The band gap of La₂Co₂Se₂O₃ is 1.4 eV. LaF₃ has a 9.7 eV band gap. How wide is the band gap in LaCrO₃? It's 3.21 eV. For La₅As₂S₉Cl₃, the band gap is about 2.87 eV. For AlLa₃, the band gap is zero. For La0.92Bi1.08S3, the band gap is 0.98 eV.